Laboratory data

LaPO4 (P21/c, for P) by measurement -> NMR shielding span 36.2 ppm
BaGeP2O8 (C2/m, by magic-angle-spinning NMR, on a powder, for P) by measurement -> NMR shielding span 83.9 ppm
SnSO4 (Pnma, by ¹¹⁹Sn NMR, for Sn) by measurement -> NMR shielding span 632 ppm
Ca(HO)2 (P-3m1, by solid-state NMR, on a powder, for Ca) by measurement -> NMR shielding span 36.5 ppm
BiVO4 (C2/c, by magic-angle-spinning NMR, on a polycrystal, for V) by measurement -> NMR shielding span 146.8 ppm
Mg2V2O7 (P-1, at the wider of two vanadium sites, for V) by measurement -> NMR shielding span 406.1 ppm